PbHfO3's forbidden gap is approximately 3.4 eV. For Pb2.8SBr1.8I1.9, the forbidden gap is 2.29 eV.